Gap
- TlSbSe2: 0.82 eV
- TlGaSe2: 1.93 eV
- TlBiP2Se6: 1.23 eV
- LaTl3: 0 eV
- TlSbS2: 1.56 eV
- Tl3Y: 0 eV